Table 1. Band gap of some solids
Material	$E_g$ (eV)
EuNi2P4	0
Cu2PHO5	3.2
BaSn(PO4)2	3.65
AgBi(PSe3)2	1.4
In3As2P	0.7
P (black)	0.3